The energy gap of CsLiMoO4 is 4.2 eV. How wide is the energy gap in CsGeI3? It's 1.6 eV.